| Material | Eg (eV) |
|---|---|
| Cd0.37Zn0.63Se | 2.23 |
| Zn5In2S8 | 2.84 |
| Zn3Pb3TeP2O14 | 4.9 |
| Cu1.95Zn1.00Ge0.37Si0.64Se4 | 1.78 |
| Zn0.9Mn0.1Ga2Se4 | 2.34 |
| Na6ZnS4 | 3.47 |
| CeMgZn2 | 0 |
| Cd0.9Zn0.1Te | 1.57 |
| zinc molybdenum oxide | 3.22 |
| ZnS0.5Te0.5 | 2.36 |